Table 9. Band gap of some solids
Material	$E_g$ (eV)
Cs2NaYI6	3.65
yttrium nitride (YN)	1.5
RhY3	0
Pb3Y	0
CuY	0
YCo2	0
Rh3Si5Y2	0
YOs4P12	0
LaY	0
Y3Ni	0